La7Ni3 is a metallic conductor, and has no bandgap.

LaNi4Cu is a metallic conductor, and has no bandgap.

La3Ni2B2N3 is a metal, with no bandgap.

The valence and conduction bands of Ni(HO)2 are separated by 3.5 eV.

The bandgap of PrNi2B2C is 0 eV, as it is metallic.

Eg(NdNiO3) = 0.2 eV.